| Crystal | Band gap (eV) |
|---|---|
| FeP2 | 0.37 |
| GdFe2BiO6 | 1.8 |